Reported measurements

compound & method & ordered moment [μB] \\
\hline
DyFe4Al8 (I4/mmm, for Fe) & experiment & 1 \\
MnTe (P63/mmc, hexagonal NiAs type, for Mn) & experiment & 4.8 \\
Cu2MnSiS4 (Pmn21, give or take 0.1, at 2 K, by neutron diffraction, on a powder, for Mn) & experiment & 4.1 \\
TbNiGe (Pnma, powder, for Tb, 1.5 K) & experiment & 9.1 \\
TbMn2Si2 (I4/mmm, at 4.2 K, by neutron diffraction, on a powder, for Tb) & experiment & 8.9 \\
Mn3V2O8 (Cmce, powder, for Mn, 3.04 K) & experiment & 3.9 \\
LaNi4Mn (P6/mmm, powder, for Ni, 30 K) & experiment & 0.21 \\
CrNiAs (P-62m, powder, for Ni) & experiment & 0.15 \\